Al2NpPd5 is metallic, so its band gap is 0 eV.

Neptunium has a band gap of 0 eV. It is a metal.

Bi3Ni has no band gap: it is a metal.

BaNi2P2 is a metal ($E_g$ = 0 eV).

What is the band gap of EuNi2P2? It has none, as it is a metal.

Trinickel phosphide is a metal, with no band gap.